formula	unit cell (measured)
Cr1.7Fe0.3O3 (R-3c)	a = 4.976 Å, c = 13.601 Å